Experimental results

## LaPt0.5Si1.5 (P6/mmm, hexagonal AlB2-type, 300 K)
Measured results
unit cell: a = 4.131 Å, c = 4.399 Å

## Nd4Co2In0.965Ge4 (C2/m, 173 K)
Measured results
unit cell: a = 15.784 Å, b = 4.303 Å, c = 7.182 Å

## SrAuBi (P63mc, 110 K)
Measured results
unit cell: a = 4.782 Å, c = 8.64 Å

## Fe2O3 (R-3c, alpha-Fe2O3 hematite (corundum type))
Measured results
unit cell: a = 5.038 Å, c = 13.77 Å

## NbPt3 (Pmmn)
Measured results
unit cell: a = 4.564 Å, b = 5.534 Å

## YFe6Ge6 (Cmcm, powder, 295 K)
Measured results
unit cell: a = 8.131 Å, b = 17.6 Å, c = 5.131 Å

## TiNb (Im-3m)
Measured results
unit cell: a = 3.278 Å

## K2CoCl4 (Pna21)
Measured results
unit cell: a = 26.838 Å, b = 12.406 Å, c = 7.262 Å, 28.78 Å³ per atom